[measured] CuGe2P3 (F-43m): unit cell = a = 5.368 Å
[measured] CsScP2(HO4)2 (P21/c, 295 K): unit cell = a = 5.364 Å, b = 9.16 Å, c = 14.705 Å